| Crystal | Bandgap (eV) |
|---|---|
| Sb5O7I | 3.3 |
| Cs3Bi2I6Cl3 | 2.07 |
| ZrI2 | 0.1 |
| CsNiI3 | 1.47 |
| RbAu(IO3)4 | 2.5 |
| NbI5 | 1.0 |